Measured properties

composition	value (measured) [Al fraction x of the Zn sites]
CaZn11 (I41/amd): Solubility limit of Al in CaZn11: the upper end of the observed range of x (from 0) over which Ca(Zn1-xAlx)11 keeps the BaCd11-type structure, with Al replacing Zn	0.018